{"formula": "C9H30Cl9N3Sb2 (Pc)", "source": "lab-measured", "unit cell": "12.8 Å³ per atom"}
{"formula": "Tl2TeS3 (Pnma, 293 K)", "source": "lab-measured", "unit cell": "a = 8.15 Å, b = 13.53 Å, c = 5.96 Å, 27.4 Å³ per atom"}
{"formula": "La0.32Gd0.68 (R-3m, 9-layer polytype)", "source": "lab-measured", "unit cell": "a = 3.66 Å, c = 26.52 Å"}
{"formula": "H4CN (P21/c, 296 K)", "source": "lab-measured", "unit cell": "7.6 Å³ per atom"}
{"formula": "S (Fddd)", "source": "lab-measured", "unit cell": "a = 10.39 Å, b = 12.76 Å, c = 24.44 Å, 25.3 Å³ per atom"}
{"formula": "Nd2Si3Rh (P63/mmc)", "source": "lab-measured", "unit cell": "a = 8.19 Å, c = 8.27 Å"}
{"formula": "H8C4NCl (P21/c, 150 K)", "source": "lab-measured", "unit cell": "10.9 Å³ per atom"}
{"formula": "PHN2 (P212121, powder)", "source": "lab-measured", "unit cell": "a = 4.66 Å, b = 4.66 Å, c = 7.06 Å"}
{"formula": "TlCd(NO2)3 (R3, powder, 295 K)", "source": "lab-measured", "unit cell": "c = 9.23 Å"}
{"formula": "CoB (Pnma)", "source": "lab-measured", "unit cell": "a = 5.24 Å, b = 3.04 Å, c = 3.95 Å, 7.9 Å³ per atom"}
{"formula": "C7H4O (P21/c)", "source": "lab-measured", "unit cell": "9.9 Å³ per atom"}
{"formula": "ZrGaNi2 (Fm-3m)", "source": "lab-measured", "unit cell": "a = 6.1 Å, 14.2 Å³ per atom"}
{"formula": "BaPdSb2 (Cmcm)", "source": "lab-measured", "unit cell": "a = 4.88 Å, b = 18.58 Å, c = 4.89 Å"}
{"formula": "BaCoF4 (Cmc21)", "source": "lab-measured", "unit cell": "a = 4.21 Å"}
{"formula": "YC2 (I4/mmm)", "source": "lab-measured", "unit cell": "a = 3.66 Å, c = 6.17 Å"}
{"formula": "Na3VB6O13 (P212121, 273 K)", "source": "lab-measured", "unit cell": "a = 7.74 Å, b = 10.19 Å, c = 12.57 Å, 10.8 Å³ per atom"}